AuTh₂ is a metal ($E_g$ = 0 eV).

AuTeI is a semiconductor whose forbidden gap is 0.9 eV.

The forbidden gap of Zr₃Au is 0 eV, as it is metallic.

Ag₃AuSe₂ has a forbidden gap of approximately 0.9 eV.

Au₃Cu has no forbidden gap: it is a metal.

The forbidden gap of CaLiAu is 0 eV, as it is metallic.

For CeAuAl₃, the forbidden gap is zero.

La₂Au₃Sn₆ has no forbidden gap: it is a metal.

Au₂Bi is a metal ($E_g$ = 0 eV).

AuSn is metallic, so its forbidden gap is 0 eV.